| Material | Band-gap energy (eV) |
|---|---|
| Cd(SbO3)2 | 3.48 |
| PbSb | 0 |
| CdSb | 0.45 |
| Yb(MnSb)2 | 0.4 |
| Sb2Te3 | 0.3 |
| Ga0.75In0.25Sb | 0.5 |
| Ga0.917In0.083As0.079Sb0.921 | 0.62 |
| CeSbSe2O | 0.6 |
| Ga0.877In0.123As0.112Sb0.888 | 0.58 |
| Cs3Bi0.96Sb1.04Br9 | 2.47 |